| Crystal | $E_g$ (eV) |
|---|---|
| Sr2CaWO6 | 3.6 |
| lutetium manganite | 1.1 |
| iron(III) iodate | 2.1 |
| Y3GaO6 | 5.49 |
| neodymium(III) oxide (Nd2O3) | 4.6 |
| LiH3(SeO3)2 | 4.9 |